PtSbS has no bandgap: it is a metal.

RhAsS is known to have a bandgap of 1.2 eV.